Zr2Co (I4/mcm, at a low temperature, by calorimetry) | experimental | Sommerfeld coefficient 28 mJ/(mol K²)